Band gap
- Ce3PdIn11: 0 eV
- Y3Pd: 0 eV
- potassium palladium(II) chloride (K2PdCl4): 1.83 eV
- Pd5P2: 0 eV